Measured properties

| compound | refractive index, measured |
|---|---|
| CaI2O6 (P21/c, at 589 nm, least principal value) | 1.792 |